## Sn (Fd-3m): Lower bound on the solubility of Ge in grey (diamond-cubic) tin: more than 1 wt% Ge dissolves, in rapidly quenched Sn-Ge ribbons transformed to grey tin at 242 K
Measured results
value: 1 wt% Ge